Values from experiment

MnBi (P63/mmc) | measured | unit cell a = 4.3 Å, c = 6.12 Å, 24.50 Å³ per atom
Fe4CoCuO8 (Fd-3m) | measured | unit cell a = 8.372 Å
Sr2Mn0.5Ir0.5O2.66H1.33 (I4/mmm) | measured | unit cell a = 3.807 Å, c = 12.977 Å
LiNb0.01Ta0.99O3 (R3c) | measured | unit cell a = 5.152 Å, c = 13.777 Å
CsSn0.56Ge0.44Br3 (Pm-3m, 296 K) | measured | unit cell a = 5.699 Å
C7H12O4 (P-1, 243 K) | measured | unit cell 8.74 Å³ per atom
Zn0.865Mg0.135O (P63mc) | measured | unit cell a = 3.253 Å, c = 5.191 Å
CaSi2B2O8 (Pnma) | measured | unit cell a = 8.038 Å, b = 7.73 Å, c = 8.752 Å, 10.46 Å³ per atom
LiZnPH2O5 (Pca21, 293 K) | measured | unit cell a = 16.56 Å, b = 5.013 Å, c = 10.022 Å, 10.40 Å³ per atom
NaTaO3 (Pnma) | measured | unit cell a = 5.658 Å, b = 7.931 Å, c = 5.588 Å, 12.54 Å³ per atom
Ta0.6Hf0.4 (Im-3m) | measured | unit cell a = 3.403 Å
Mn2CoGa (F-43m, polycrystal) | measured | unit cell a = 5.862 Å